{"formula": "CdS (P63mc, powder): Slope of lattice constant a with CdS content in wurtzite (Cd,Zn)S, linear over the whole range; positive means a grows with Cd, so a shrinks by this much for each 1% of Cd replaced by Zn", "source": "measured", "value [A per mol% CdS]": 0.003124}